Laboratory data

Experiments find that Fe2CuGa (F-43m, polycrystal, 5 K) has a saturation moment per atom of 0.9 μB. Experiments find that Co2NbGa (Fm-3m) has a saturation moment per atom of 0.35 μB. Experiments find that YTiO3 (Pnma, orthorhombic GdFeO3-type perovskite, 5 K) has a saturation moment per atom of 0.17 μB. Experiment gives Ba0.5La0.5CoO3 (P4/mmm, 5 K) a saturation moment per atom of 0.4 μB.